For zinc silicon phosphide (ZnSiP2), the band gap is around 2.1 eV.

Another example is Cu2ZnSiTe4, with a band gap of 1.47 eV.

Another example is Ru2Si3 (orthorhombic), with a band gap of approximately 1.08 eV.

Cu2BaSiSe4 is characterized by a band gap of 2.62 eV.

NaAlSi is a metallic conductor, and has no band gap.

Copper zinc silicon selenide (Cu2ZnSiSe4) is characterized by a band gap of around 2.2 eV.